Table 4. Bandgap of some solids
Material	$E_g$ (eV)
Ga0.832In0.168As0.134Sb0.866	0.56
silicon arsenide	1.45
V3As	0
OsAs2	0.9
In0.82Ga0.18As	0.54
zinc monoarsenide (ZnAs)	0.9